Measured properties

Task: give the experimental result for Np3Se5 (Pnma, 100 K).
Answer: unit cell a = 12.29 Å, b = 8.35 Å, c = 7.76 Å, 24.9 Å³ per atom

Q: What unit cell has been measured for Cs2ZnBr4 (Pnma)?
A: a = 10.2 Å, b = 7.77 Å, c = 13.52 Å, 38.2 Å³ per atom.

Task: give the experimental result for Rb3Ti3P5O20 (Pca21, orthorhombic, 296.15 K).
Answer: unit cell a = 18.3 Å, b = 6.3 Å, c = 14.79 Å

Q: What unit cell has been measured for HfCo2Sn (Fm-3m, polycrystal)?
A: a = 6.22 Å.

Task: give the experimental result for C2H6O2 (P212121, 130 K).
Answer: unit cell a = 5.01 Å, b = 6.92 Å, c = 9.27 Å

Task: give the experimental result for Zr6FeBi2 (P-62m, powder, hexagonal Zr6CoAl2-type, 300 K).
Answer: unit cell a = 7.86 Å, c = 3.72 Å

Q: What unit cell has been measured for La1.94Sr0.06CuO4 (Cmce)?
A: c = 5.37 Å.

Q: What unit cell has been measured for SrGeP2O8 (C2/c, 293 K)?
A: 12.2 Å³ per atom.

Task: give the experimental result for XeF2 (I4/mmm, 100 K).
Answer: unit cell a = 4.22 Å, c = 6.99 Å

Task: give the experimental result for Sr3Ge2P4 (P21/c).
Answer: unit cell 25.3 Å³ per atom

Q: What unit cell has been measured for MnCo1.56Ge0.44 (P63/mmc, powder, hexagonal Laves, 2x2x1 superstructure of MgZn2 type)?
A: a = 9.57 Å.

Task: give the experimental result for Sr2Bi2Se3O2 (P21/c, 295 K).
Answer: unit cell 24.3 Å³ per atom

Task: give the experimental result for Mo0.975Re0.025 (Im-3m).
Answer: unit cell a = 3.15 Å

Task: give the experimental result for Na7Sr2Fe7F32 (Fddd).
Answer: unit cell a = 10.37 Å, b = 10.8 Å, c = 44.98 Å, 13.1 Å³ per atom

Task: give the experimental result for KCl0.6Br0.4 (Fm-3m).
Answer: unit cell a = 6.41 Å

Q: What unit cell has been measured for RuO2 (P42/mnm, rutile, 295 K)?
A: a = 4.49 Å, c = 3.11 Å.

Task: give the experimental result for C11H8AuCl2N (Cc, 293 K).
Answer: unit cell 11.9 Å³ per atom

Task: give the experimental result for Fe0.6Co0.4B (Pnma).
Answer: unit cell a = 5.42 Å, b = 2.97 Å, c = 4.03 Å

Q: What unit cell has been measured for UGa2 (P6/mmm)?
A: a = 4.21 Å, c = 4.01 Å, 20.5 Å³ per atom.

Task: give the experimental result for Ag3VO4 (C2/c, 153 K).
Answer: unit cell a = 10.19 Å, b = 4.98 Å, c = 10.2 Å

Task: give the experimental result for WC (P-6m2).
Answer: unit cell a = 2.91 Å, c = 2.84 Å, 10.4 Å³ per atom

Q: What unit cell has been measured for Na3Nd14Ru6O36 (R-3c, 293 K)?
A: a = 9.68 Å, c = 55.42 Å, 12.7 Å³ per atom.

Q: What unit cell has been measured for ZrS2 (P-3m1, powder, 1T trigonal (phase I))?
A: c = 5.83 Å.

Task: give the experimental result for TbScO3 (Pnma).
Answer: unit cell c = 5.45 Å

Q: What unit cell has been measured for TaReSi (Ima2, orthorhombic TiFeSi-type)?
A: a = 7 Å, b = 11.61 Å, c = 6.61 Å.

Q: What unit cell has been measured for LaPt2 (Fd-3m)?
A: a = 7.75 Å.

Task: give the experimental result for Bi2Mo3O12 (P21/c).
Answer: unit cell 14.0 Å³ per atom

Q: What unit cell has been measured for LaH1.9 (Fm-3m, film)?
A: a = 5.69 Å.

Q: What unit cell has been measured for Er0.75Y0.25FeO3 (Pnma, 295 K)?
A: b = 7.6 Å.

Task: give the experimental result for UCo2 (Fd-3m).
Answer: unit cell a = 6.99 Å

Task: give the experimental result for Y2O3 (Ia-3, nanostructure).
Answer: unit cell a = 10.62 Å

Q: What unit cell has been measured for Bi0.4Sb1.6S3 (Pnma)?
A: b = 3.85 Å.